What is the band gap of CsCl? It is around 8.3 eV. Cs2SnCl4.25Br1.75 is characterized by a band gap of 3.77 eV. Cs2NaScI6 ($E_g$ = 3.1 eV) is a wide-gap material. The conduction band of CsPbBrCl2 lies 2.88 eV above its valence band.